Consider Ba2SrSc2Cu2S2O5, which has a band gap of 3.12 eV. With a band gap of about 3.9 eV, ZnBaOS is a wide-gap material.